Some typical values of the bandgap are 2.91 eV for Ba4Ge3S9Cl2, 1.33 eV for GeS0.39Se0.61, 2.36 eV for Na2ZnGe2Se6, 1.42 eV for GeS0.63Se0.37, 0 eV for UNi2Ge2, 0.53 eV for cadmium germanium arsenide, 4.43 eV for BaGeOS2, 3.76 eV for Cu6Ge6O24H12, 1.58 eV for AgInGeSe4 and 0 eV for Ge10Ir4Lu5.